As measured, PW6O20 (P212121) is found to have a unit cell of a = 5.31 Å, b = 6.56 Å, c = 42.2 Å, 13.6 Å³ per atom.
Pr5In11Ni6 (Cmmm) was studied experimentally, and its unit cell equals a = 14.58 Å, b = 14.58 Å, c = 4.4 Å, 21.3 Å³ per atom.
TmSF (P63/mmc, powder) was studied experimentally, and its unit cell equals a = 4 Å, c = 16.54 Å.
FeH12C2N2Cl4 (P42/ncm, 200 K) was studied experimentally, and its unit cell equals a = 7.2 Å, c = 19.14 Å, 11.8 Å³ per atom.
As measured, SrC2S2N2 (C2/c) is found to have a unit cell of 19.1 Å³ per atom.
As measured, ZnFe2O4 (Fd-3m, nanostructure) is found to have a unit cell of a = 8.44 Å.
C7H7IN2O3 (P-1, 120 K) was studied experimentally, and its unit cell equals 11.3 Å³ per atom.
As measured, Th3Ge2 (P4/mbm) is found to have a unit cell of a = 7.95 Å, c = 4.19 Å, 26.5 Å³ per atom.